Reported measurements

[experimental] In2O3 (R-3c, nanostructure): Position of the main powder X-ray diffraction peak of rhombohedral (corundum-type) In2O3 with a nominal 10 wt% Ce addition; it lies below the 31.02 degrees of the undoped powder, and a lower angle means a larger lattice spacing (Ce expands the lattice): value = 30.99 degrees 2-theta
[experimental] TiO2 (I41/amd, film): Shift of the anatase (200) X-ray peak to lower 2-theta on Lu doping (47.793 deg against 48.049 deg for standard undoped anatase; positive means a lower angle, so a larger a), for a nominal Lu content of roughly 4% of the cations, as worked out from the recipe: value = 0.256 degrees 2-theta